Bandgap
- Ti3GaO: 0 eV
- AgGaTe2: 1.32 eV
- Ca5Ga2Sb6: 0.43 eV
- Ga2Se1.2Te1.8: 1.3 eV